Table 3. Band gap of some solids
Material	$E_g$ (eV)
K2CsSb	1.0
SbNbO4	3.1
palladium antimonide	0
HoNiSb	0.15
ScPdSb	0.23
Sb2Se1.5Te1.5	0.09
PbBi0.4Sb1.6Te4	0.16
RbSb	0.88
Bi0.3Sb1.7Te3	0.2
PrOs4Sb12	0